Laboratory data

Experiment gives Yb2O3 (Ia-3, polycrystal) a bulk modulus of 155 GPa.

Experiment gives NaGaSi2O6 (C2/c, clinopyroxene, 300 K) a bulk modulus of 122 GPa.

Experiments find that In2Se3 (C2/m, powder, beta' (monoclinic, layered)) has a bulk modulus of 41.7 GPa.

Experiments find that MgAg0.97Sb (I-4c2, 98% dense) has a bulk modulus of 56.5 GPa.

Experiments find that Cu6Sn5 (C2/c) has a bulk modulus of 84.4 GPa.